Rh3Th7 is a metal ($E_g$ = 0 eV).

Ge12Pt4Th has an energy gap of 0 eV. It is a metal.